PbBi0.4Sb1.6Te4 possesses an energy gap of 0.16 eV. The energy gap in tellurium(IV) oxide amounts to approximately 3.8 eV.